EuFBiS₂ has a forbidden gap of 0 eV. It is a metal. Ba4Hf1.056Zr2.944S12 exhibits a forbidden gap of 1.88 eV. Na₂CuSbS₃'s forbidden gap is 1.8 eV. For NaAsS₂, the forbidden gap is about 2.23 eV. The forbidden gap of In₄S₅ is 0.9 eV. Consider Cu₂S (chalcocite), which has a forbidden gap of 1.2 eV.